## LaMnSbO (P4/nmm, powder, 272 K)
Measured results
unit cell: c = 9.572 Å

## La3GaCoS7 (P63, 173 K)
Measured results
unit cell: a = 10.169 Å, c = 6.008 Å, 22.42 Å³ per atom

## YNiAl3 (Pnma, polycrystal)
Measured results
unit cell: a = 8.153 Å

## BaNiS2 (P4/nmm, powder, 300 K)
Measured results
unit cell: a = 4.44 Å, c = 8.912 Å

## ZnFeGaO4 (Fd-3m)
Measured results
unit cell: a = 8.392 Å

## SmCoPO (P4/nmm, powder, 295 K)
Measured results
unit cell: a = 3.877 Å, c = 8.072 Å

## La3InFeS7 (P63, 173 K)
Measured results
unit cell: a = 10.128 Å, c = 6.286 Å

## C12H7O2 (P-1, 296 K)
Measured results
unit cell: 10.24 Å³ per atom

## ScCu (Pm-3m)
Measured results
unit cell: a = 3.256 Å, 17.26 Å³ per atom

## Er10RhCd3 (P63/mmc)
Measured results
unit cell: c = 9.629 Å

## Yb4Ge6Rh7 (Im-3m)
Measured results
unit cell: a = 8.253 Å, 16.53 Å³ per atom

## Cu2WO4 (P1)
Measured results
unit cell: 12.58 Å³ per atom

## Gd3MnAl3Ge2 (P-62m)
Measured results
unit cell: a = 7.024 Å, c = 4.258 Å

## LuH2 (Fm-3m, powder, cubic fluorite-type)
Measured results
unit cell: a = 5.033 Å

## ZrTc2 (P63/mmc)
Measured results
unit cell: a = 5.218 Å, c = 8.653 Å, 17.01 Å³ per atom

## C28H20F4N6 (P21/m, 100 K)
Measured results
unit cell: a = 6.585 Å, b = 22.91 Å, c = 8.31 Å